| Compound | Eg (eV) |
|---|---|
| NiPS₃ | 1.6 |
| Rb₆(PS₅)(P₂S₁₀) | 2.3 |